Measured properties

When Ba0.2Sr0.8TiO3 (Pm-3m, film, optical transmission) is measured, the smallest direct gap is 3.6 eV. Researchers measured Li3Sb (Fm-3m, film, optical) and found that its smallest direct gap is 3.1 eV.